Some typical values of the energy gap are 1.3 eV for Ga2Se1.2Te1.8 and 0.93 eV for SrGa2Te4.